Table 3. Band gap of some solids
Material	$E_g$ (eV)
Al0.28In1.72Se3	2.0
In2Cu0.9AgTe4	0.89
Ba2In2Si3O10S	4.64
Bi3In5	0
Ga0.4In1.6Se3	2.04
CuIn0.88Ga0.12Se2	1.02